Band gap
- Ga₂O₃ (β): 4.85 eV
- Ba3Sc0.5In1.5O5Cu2S2: 2.09 eV
- CsB₃O₅: 7.42 eV
- Ag₂Mo₃Te₃O₁₆: 2.85 eV